Ba3Zn6(TeO6)(Si2O7)2
Gap: 4.4 eV

Co2Ge3Te3
Gap: 0.77 eV

Pb0.8Sn0.2Te
Gap: 0.2 eV

KAl0.33Te1.67O6
Gap: 2.05 eV